The forbidden gap is 1.87 eV for Nd₄Se₃O₄, 0.48 eV for NdTe₂, 3.5 eV for Nd₂Sn₂O₇ and 4.13 eV for NdInO₃.